La₃Sb₄Au₃ exhibits a band gap of around 0.15 eV. It takes 3.71 eV to lift an electron across the band gap of LiLaSiS₄. LaMg₂ has a band gap of 0 eV. It is a metal. What is the band gap of LaOs₄Sb₁₂? It has none, as it is a metal. LaRhSi has a band gap of 0 eV. It is a metal. The conduction band of La₂CrO₆ lies 2.39 eV above its valence band.